| Crystal | $E_g$ (eV) |
|---|---|
| Cu2GeS2.4Se0.6 | 1.57 |
| Cu₆Sn₅ | 0 |
| Cu0.59Ga0.575Ge0.42S2 | 2.41 |
| Cu₂BaGeS₄ | 2.49 |